Rb2MnP2Se6
Band gap: 2.41 eV

RbGaGeS4
Band gap: 3.26 eV

RbPb2Nb3O10
Band gap: 2.6 eV

RbSn2Br5
Band gap: 3.08 eV

Rb4CuSb2Cl12
Band gap: 0.9 eV

RbWTaO6
Band gap: 3.8 eV